MnSb₂S₄ is a semiconductor. Its forbidden gap is about 1.0 eV. With a forbidden gap of around 1.9 eV, AgHgAsS₃ is a semiconductor. The forbidden gap of BaScCuS₃ is 2.06 eV. The conduction band of Cu₃BiS₃ lies 1.2 eV above its valence band.